Band gap
- AgMnO₂: 1.43 eV
- Cu₂MnSnSe₄: 0.88 eV
- Mn₂As₄H₃₂S₁₆N₈: 2.31 eV
- Hg0.85Mn0.15Se: 0.41 eV